{"formula": "Sb2S3 (Pnma, powder, 300 K): Slope of the frequency of the highest Raman mode seen (307 cm-1, Sb-S stretching) under hydrostatic pressure (not uniaxial stress) up to 7 GPa; negative means softening on compression", "source": "experimental", "value [cm-1/GPa]": -0.8}
{"formula": "Al2O3 (R-3c): Pressure slope of the Eg Raman mode at 576.7 cm-1 in sapphire, up to 1 GPa; positive means the frequency rises under hydrostatic compression", "source": "experimental", "value [cm-1/GPa]": 2.77}
{"formula": "GdMnO3 (Pnma, powder, orthorhombic perovskite, 300 K): Ag mode at 487 cm-1, 0-20 GPa", "source": "experimental", "value [cm-1/GPa]": 2.02}
{"formula": "C10H8 (P21/c, 295 K): Pressure coefficient dν/dP of the intermolecular Raman mode at 107 cm-1 (ambient); positive = stiffens under hydrostatic pressure; the shift becomes sublinear at higher pressure", "source": "experimental", "value [cm-1/GPa]": 38}
{"formula": "MgCO3 (R-3c, calcite structure, 300 K): lattice mode at 329 cm-1", "source": "experimental", "value [cm-1/GPa]": 4.7}
{"formula": "La2O3 (P-3m1): Linear pressure coefficient dω/dP of the low-frequency Eg Raman mode (104 cm-1 at zero pressure) of A-type La2O3; positive means the mode stiffens under compression", "source": "experimental", "value [cm-1/GPa]": 0.9}
{"formula": "Al2O3 (R-3c, powder): Pressure slope of the highest Raman mode of corundum, Eg at 750.6 cm-1; positive means the frequency rises under compression (medium hydrostatic below 10 GPa)", "source": "experimental", "value [cm-1/GPa]": 4.218}
{"formula": "TbCrO3 (Pnma, polycrystal): pressure coefficient of the Ag(4) octahedral rotation Raman mode", "source": "experimental", "value [cm-1/GPa]": 2.04}
{"formula": "GaN (P63mc): Hydrostatic pressure coefficient of the zone-centre A1(TO) phonon frequency of wurtzite GaN (positive: stiffens under compression)", "source": "experimental", "value [cm-1/GPa]": 3.55}
{"formula": "Zn0.84Fe0.16Se (F-43m, zinc-blende, 298 K): TO, linear term at zero pressure", "source": "experimental", "value [cm-1/GPa]": 5.6}
{"formula": "C2H6O6 (P21/c, powder): Pressure slope dν/dP of the infrared out-of-plane acid O-H bending mode at 1145 cm-1 in α-oxalic acid dihydrate, from ambient pressure to 2 GPa (phase I); positive means stiffening under compression", "source": "experimental", "value [cm-1/GPa]": 27.5}
{"formula": "Y2O3 (Ia-3, nanostructure): Linear pressure coefficient of the highest Raman mode of cubic Y2O3 (Fg, 592.4 cm-1 at zero pressure) in 37 nm particles; positive means the frequency rises with pressure", "source": "experimental", "value [cm-1/GPa]": 4.78}
{"formula": "BaO2 (I4/mmm, powder, 295 K): Pressure coefficient dω/dP at zero pressure of the Eg Raman mode (O2 libration, 202 cm-1) of tetragonal BaO2, from a quadratic fit; positive means the mode stiffens under compression", "source": "experimental", "value [cm-1/GPa]": 7.7}
{"formula": "BiTeCl (P63mc, hexagonal layered low-pressure phase): E2 (second), linear coefficient at zero pressure", "source": "experimental", "value [cm-1/GPa]": 9.3}
{"formula": "CdAl2S4 (I-4): Linear pressure coefficient dω/dP at zero pressure (quadratic fit) of the B Raman mode at 205 cm-1; positive means it stiffens under hydrostatic compression", "source": "experimental", "value [cm-1/GPa]": 0.87}
{"formula": "InN (P63mc, film, 295 K): Linear hydrostatic pressure coefficient dω/dP of the A1(TO) mode (449 cm-1 at zero pressure) of wurtzite InN at room temperature; positive means the mode stiffens under compression", "source": "experimental", "value [cm-1/GPa]": 5.3}
{"formula": "C10H8 (P21/c, 295 K): Pressure coefficient dν/dP of the intramolecular Raman mode at 982.1 cm-1 (ambient); positive = stiffens under hydrostatic pressure", "source": "experimental", "value [cm-1/GPa]": 3.1}
{"formula": "ZrSiO4 (I41/a, polycrystal): Hydrostatic pressure slope of the reidite Ag Raman mode at 406.1 cm-1 (ambient), linear fit above 10 GPa at room temperature; positive means stiffening under compression", "source": "experimental", "value [cm-1/GPa]": 1.89}
{"formula": "SmCrO3 (Pnma, powder, orthorhombic perovskite, 300 K): Ag(1) Cr-O anti-stretching mode", "source": "experimental", "value [cm-1/GPa]": 5.72}
{"formula": "Cr2CdSe4 (Fd-3m, 300 K): Slope of the Eg Raman mode's frequency (151 cm-1 at 1 bar) with hydrostatic pressure up to 10 GPa at room temperature; positive means that compression stiffens it", "source": "experimental", "value [cm-1/GPa]": 2}
{"formula": "Cd(GaS2)2 (I-4, 295 K): Zero-pressure slope with hydrostatic pressure of the A-symmetry Raman mode at 361 cm-1, linear term of a quadratic fit; positive means stiffening on compression", "source": "experimental", "value [cm-1/GPa]": 3.3}
{"formula": "LiNbO3 (R3c, ferroelectric): E(TO5/6), uniaxial compression along y, Z(XX)Z geometry; positive = hardening under compression", "source": "experimental", "value [cm-1/GPa]": 7.43}
{"formula": "HfS2 (P-3m1, 295 K): Linear pressure coefficient of the A1g Raman mode (344.0 cm-1 at zero pressure) of bulk 1T-HfS2 on compression of the low-pressure phase at room temperature (positive = stiffens)", "source": "experimental", "value [cm-1/GPa]": 4.36}
{"formula": "Sb2S3 (Pnma, powder, 295 K): Linear coefficient, at zero pressure, of the 239 cm-1 Raman mode's frequency (tentatively B1g) under hydrostatic pressure (not uniaxial stress); positive means stiffening on compression", "source": "experimental", "value [cm-1/GPa]": 3.49}
{"formula": "MgGeO3 (R-3, powder): Linear pressure slope of the Ag O-Ge-O bending Raman mode at 474 cm-1 in ilmenite-type MgGeO3, at room temperature in runs up to 22.4 GPa (positive: frequency rises with pressure)", "source": "experimental", "value [cm-1/GPa]": 3.3}
{"formula": "BaMoO4 (I41/a, powder): Pressure coefficient dω/dP of the highest Raman mode of scheelite BaMoO4, the ν1 (Ag) symmetric MoO4 stretch, under hydrostatic pressure up to about 6 GPa; positive means it stiffens on compression", "source": "experimental", "value [cm-1/GPa]": 3.66}
{"formula": "ZnFe2O4 (Fd-3m, spinel, 300 K): Eg, 246 cm-1", "source": "experimental", "value [cm-1/GPa]": 0.77}
{"formula": "GaN (P63mc): Hydrostatic pressure coefficient of the zone-centre A1(TO) phonon frequency of wurtzite GaN (positive: stiffens under compression)", "source": "experimental", "value [cm-1/GPa]": 3.9}
{"formula": "Cr2HgS4 (Fd-3m, 295 K): Linear pressure coefficient of the second-highest infrared-active T1u phonon of cubic HgCr2S4 under quasi-hydrostatic compression (low-pressure regime, room temperature); positive means the mode hardens on compression", "source": "experimental", "value [cm-1/GPa]": 3.8}
{"formula": "GdCrO3 (Pnma, powder, orthorhombic perovskite, 300 K): Ag(1) Cr-O anti-stretching mode", "source": "experimental", "value [cm-1/GPa]": 5.32}
{"formula": "Cd(GaS2)2 (I-4, 295 K): Zero-pressure slope with hydrostatic pressure of the E(TO) Raman mode at 361 cm-1, linear term of a quadratic fit; positive means stiffening on compression", "source": "experimental", "value [cm-1/GPa]": 4.6}
{"formula": "CdAl2S4 (I-4, 295 K): Linear pressure coefficient dω/dP at zero pressure (quadratic fit) of the E Raman mode at 182.9 cm-1 (TO and LO unresolved); positive means it stiffens under hydrostatic compression", "source": "experimental", "value [cm-1/GPa]": 1.38}